Values from experiment

composition	Young's modulus (experimental) [GPa]
CrCl3 (C2/m, nanostructure, 2 layers, in the basal plane, 295 K)	62
Ti0.89Mo0.11 (Im-3m, beta (bcc solid solution))	109
UO2 (Fm-3m, 298 K)	230
SnGa6Te10 (P3221, polycrystal, 97% dense, 295 K)	37
Nb7Co6 (R-3m)	243